The valence and conduction bands of SbSBr are separated by approximately 2.22 eV.

The accepted value for the band gap of Cu2HgGeS4 is approximately 1.6 eV.

The conduction band of BaCu2S2 lies 2.3 eV above its valence band.

The valence and conduction bands of CuIn5S8 are separated by around 1.3 eV.